Cd4HgTe5 and Cd(InTe2)2 have gaps of 1.05 and 1.15 eV, respectively.